LiMn2O4 (Fd-3m) by measurement -> unit cell a = 8.238 Å, 9.98 Å³ per atom
C5H10N2O7P2 (P-1, powder, 298 K) by measurement -> unit cell a = 8.422 Å, b = 8.604 Å, c = 8.182 Å
SmPaO4 (Fm-3m) by measurement -> unit cell a = 5.422 Å
EuH5C4SN2O7 (P21/c, 293 K) by measurement -> unit cell 10.64 Å³ per atom
C8H24F6N7NiP (P-1, 293 K) by measurement -> unit cell 9.01 Å³ per atom
CeAg0.8SO (P4/nmm, 298 K) by measurement -> unit cell a = 3.95 Å, c = 9.073 Å
AgH9C6BrN2 (P21/c, 100 K) by measurement -> unit cell 10.35 Å³ per atom
C7H16I3NO2Pb (Cc, 173 K) by measurement -> unit cell 13.21 Å³ per atom
Zn0.09Fe2.91O4 (Fd-3m) by measurement -> unit cell a = 8.402 Å
CoMnVAl (F-43m, powder) by measurement -> unit cell a = 5.805 Å
C8H17BrN2O8Re2 (P-1, 296 K) by measurement -> unit cell 10.34 Å³ per atom
C2H11O8N9 (Cc, 100 K) by measurement -> unit cell 9.11 Å³ per atom
ErB4Rh4 (P42/nmc) by measurement -> unit cell a = 5.292 Å, c = 7.379 Å, 11.48 Å³ per atom
LiNbO3 (R3c, 300 K) by measurement -> unit cell a = 5.151 Å, c = 13.865 Å, 10.62 Å³ per atom
YSb2O4Br (P21/c) by measurement -> unit cell a = 8.965 Å, b = 7.802 Å, c = 7.796 Å
Nb2NiO6 (Pbcn) by measurement -> unit cell a = 14.032 Å, b = 5.687 Å, c = 5.033 Å, 11.16 Å³ per atom